Rb3Ti3P5O20 possesses a band gap of around 3.54 eV. It takes 3.54 eV to lift an electron across the band gap of K2Ti4O9. TiTe2 has a band gap of 0 eV. It is a metal. For Ti0.95Sb0.05O2, $E_g$ = 3.1 eV. TiOF2 is known to have a band gap of about 2.97 eV. For Cs2TiI2Br4, $E_g$ = 1.38 eV. Gd2TiZnO6 is a wide-gap material with a band gap of approximately 3.8 eV. The conduction band of Sr2TiO4 lies 3.52 eV above its valence band. KTiNbO5 and BaLa4Ti4O15 have band gaps of 3.6 and 3.85 eV, respectively.